[lab-measured] Cd(GaO2)2 (Fd-3m, powder, 295 K): Photon energy of the photoluminescence excitation maximum of the host's self-activated emission with 60% of the Cd in CdGa2O4 replaced by Zn, up from 30,581 cm-1 without Zn (an excitation peak that follows the gap, not an absorption edge): value = 37258 cm-1
[lab-measured] C (Fd-3m): Wavenumber of the infrared absorption mode that appears when trace silicon (at least 1 ppm) is added to diamond and is absent without it, tentatively assigned to a vibration of the carbon atoms around substitutional Si; slightly above diamond's zone-centre phonon: value = 1338 cm-1
[lab-measured] ZrO2 (P42/nmc, nanostructure): Approximate frequency of the second-lowest Raman mode (T2) of the tetragonal phase with all Zr replaced by Hf, the x = 1 end of HfxZr1-xO2, in nanocrystals (an absolute frequency, not a shift): value = 276 cm-1
[lab-measured] Bi (R-3m, 295 K): Raman frequency of the host-like Bi-Bi Eg mode with 15% of the Bi replaced by Sb, at room temperature: value = 75.105 cm-1
[lab-measured] GaP (F-43m, 20 K): Frequency of the local vibrational mode of dilute 10B in GaP, lying above the host's phonon bands, at 20 K: value = 593.6 cm-1
[lab-measured] PbI2 (P-3m1, nanostructure, 2 layers): Approximate frequency of the A1g Raman mode (out-of-plane iodine vibration) in a two-layer PbI2 sheet; reported as about the same as in nine layers and the bulk: value = 96 cm-1
[lab-measured] ZnTe (F-43m, 300 K): Frequency at 300 K of the Zn-Te transverse optical phonon in Zn0.91Mg0.09Te (9% of Zn replaced by Mg), lower than the 176 cm-1 that the source quotes for pure ZnTe: value = 172 cm-1
[lab-measured] ZrN (Fm-3m): Frequency of the optical band in the density-of-states-like Raman spectrum of ZrN compressed to 27 GPa, up from 506 cm-1 at 0.2 GPa (no pressure medium): value = 547 cm-1
[lab-measured] ZrN (Fm-3m): Frequency of the optical-band Raman peak (phonon density-of-states maximum) under a pressure of 32 GPa, up from 506 cm-1 at 0.2 GPa: value = 552 cm-1
[lab-measured] Li2O (Fm-3m): Axial zero-field splitting parameter b2^0 (= D) of the spin of a tetragonal Fe3+ centre in Li2O, from EPR; the centre is modelled as Fe3+ on a Li site with two adjacent Li vacancies. The negative sign means that the spin prefers the tetragonal axis. Trace Fe: value = -0.1445 cm-1
[lab-measured] ZnGeN2 (Pna21, film): Position (not a shift) of the middle of three broad Raman peaks of ZnGeN2 with about 30% of Ge replaced by Sn; the breadth is attributed to cation-site disorder: value = 650 cm-1
[lab-measured] HgTe (F-43m, 30 K): Frequency (not a shift) of the main HgTe-like TO phonon line in Hg1-xCdxTe with x = 0.20, at 30 K, the same in n- and p-type samples: value = 118 cm-1